The conduction band of Ba₂PbO₄ lies around 1.7 eV above its valence band. Pb₅Sb₄S₁₁ exhibits a band gap of 1.32 eV. How wide is the band gap in Cs₄PbBr₆? It's 3.9 eV. The valence and conduction bands of Pb0.975Na0.025Se0.5S0.25Te0.25 are separated by about 0.28 eV. With a band gap of around 3.68 eV, Zn₃Pb₃TeV₂O₁₄ is a wide-gap material. PbBiO₂Cl is characterized by a band gap of around 2.55 eV. The band gap of Pb₂P₂S₆ is approximately 2.57 eV. PbGd₂Te₄ is characterized by a band gap of around 0.46 eV. RbPb₂Cl₅ possesses a band gap of approximately 4.83 eV. The conduction band of CuPb₁₃Sb₇S₂₄ lies around 1.44 eV above its valence band.